Experimental results

Q: What unit cell has been measured for FeTe0.9Se0.1 (P4/nmm)?
A: a = 3.821 Å, c = 6.234 Å.

Q: What unit cell has been measured for C4H4NO5 (P-1, 293 K)?
A: 9.84 Å³ per atom.

Task: give the experimental result for La2LiOsO6 (P21/c, powder, 3.5 K).
Answer: unit cell a = 5.544 Å, b = 5.631 Å

Q: What unit cell has been measured for C11H7 (P-1, 200 K)?
A: 9.94 Å³ per atom.

Task: give the experimental result for Zn0.2898Cd0.7102S (P63mc).
Answer: unit cell a = 4.043 Å, c = 6.58 Å

Task: give the experimental result for C10H6O3 (P-1, 155 K).
Answer: unit cell 10.50 Å³ per atom

Task: give the experimental result for BiAu2 (Fd-3m).
Answer: unit cell a = 7.942 Å, 20.87 Å³ per atom

Task: give the experimental result for LaB5.70C0.029 (Pm-3m).
Answer: unit cell a = 4.156 Å

Q: What unit cell has been measured for Er3Mg0.5SiS7 (P63)?
A: a = 9.753 Å, c = 5.637 Å.

Q: What unit cell has been measured for CsReF6 (R-3, 293 K)?
A: a = 7.853 Å.

Q: What unit cell has been measured for C24H20BCs (I-42m, 100 K)?
A: a = 11.165 Å, c = 8.335 Å, 11.29 Å³ per atom.

Task: give the experimental result for Ce0.72La0.28B6 (Pm-3m).
Answer: unit cell a = 4.144 Å

Q: What unit cell has been measured for PdSn4 (Ccce, orthorhombic PtSn4-type, 300 K)?
A: b = 11.451 Å.

Q: What unit cell has been measured for La4Ni3O8 (I4/mmm, 295 K)?
A: a = 3.97 Å, c = 26.092 Å.

Task: give the experimental result for SmZrF7 (P21).
Answer: unit cell 15.87 Å³ per atom

Q: What unit cell has been measured for LiGe2N3 (Cmc21, powder, 293 K)?
A: a = 9.557 Å, b = 5.52 Å, c = 5.049 Å.